Rb3Sb2Br9 is a semiconductor whose band gap is 2.48 eV.

PtSb is a metal, with no band gap.

Tantalum diantimonide (TaSb2) is a metal (E_g = 0 eV).

Antimony telluride iodide's band gap is 1.28 eV.